ZnAl2S4
Forbidden gap: 3.42 eV

AlMo3
Forbidden gap: 0 eV